Bandgap
- MoC0.5B0.5: 0 eV
- LuRh4B4: 0 eV